Values from experiment

CuGa0.95In0.05Se2 (I-42d, at 827 nm, in the basal plane) was studied experimentally, and its refractive index equals 2.942.
As measured, LiFePHO5 (P-1, at 589 nm, greatest principal value) is found to have a refractive index of 1.86.